The band gap is 2.55 eV for K₂PdC₂, 3.3 eV for tetrapotassium hexaniobate (K₄Nb₆O₁₇), 1.83 eV for potassium tetrachloropalladate(II) (K₂PdCl₄), 4.1 eV for K₃Ta₃Si₂O₁₃, 4.88 eV for KH₃(SeO₃)₂, 2.5 eV for KTaN₂, 0 eV for Hg₄K, 2.38 eV for K₂Na₂Sn₃S₈, 0 eV for K₂Cr₃As₃ and 3.7 eV for K₂Zn₃S₄.